For La5Ti2AgS5O7, Eg = 2.2 eV. For Ag2BaSiS4, Eg = 2.2 eV. The accepted value for the band gap of Ag2GeTe3 is 0.25 eV. Ag2BiO3 is a semiconductor with a band gap of 1.25 eV.